Table 2. Band gap of some solids
Material	$E_g$ (eV)
Cs3Sb1.86Bi0.14Cl9	2.88
CsTe2O6	1.36
CsSn0.66Ge0.34Br3	1.9
CsGdZnS3	3.7